Band gap
- K₂Zn₃Se₄: 3.0 eV
- KPbBiSe₃: 0.58 eV